NaCu5S3 possesses a forbidden gap of approximately 0.49 eV. NaAu(IO3)4 is a semiconductor whose forbidden gap is around 2.6 eV. For NaHfCuSe3, E_g = 1.3 eV. NaSb's forbidden gap is 0.82 eV.